The band gap of CeIr5 is 0 eV, as it is metallic.

Ir2Y3 is a metal, with no band gap.

Consider IrAsSb, which has a band gap of approximately 0.4 eV.

Ir3Lu is a metal (Eg = 0 eV).

The band gap in La3Ir3O11 amounts to 0.06 eV.

It takes about 0.34 eV to lift an electron across the band gap of Li2IrO3.

LaIr5 is a metal (Eg = 0 eV).

Ir3Si5 is known to have a band gap of 1.2 eV.

What is the band gap of CeIr3B2? It has none, as it is a metal.

ThIr is a metal (Eg = 0 eV).